Ag6Ge10P12
Band gap: 0.76 eV

EuFe2P2
Band gap: 0 eV

Li3InP2
Band gap: 1.99 eV

KBiP2S6
Band gap: 2.3 eV

SnP2S6
Band gap: 2.3 eV

PdP2
Band gap: 0.65 eV